Some typical values of the band gap are 0 eV for DyMo6Se8, 4.97 eV for MgMoO4, 0.98 eV for Mo0.91W0.09Te2, 0 eV for Mo3Tc, 0 eV for NbMo6S8 and 2.91 eV for C20H6F12N2S2.